| Material | Gap (eV) |
|---|---|
| NbRuSi | 0 |
| RuAsS | 1.2 |
| CaRuO₃ | 0 |
| B₄Ru₄Sc | 0 |
| RuS1.90 | 1.25 |
| Ru₂Ge₃ (high-temperature) | 0.34 |
| B₂Ru₃Th | 0 |
| RuSb₂ | 0.3 |
| CeRu₃Si₂ | 0 |
| Pr₂Ru₂O₇ | 0.25 |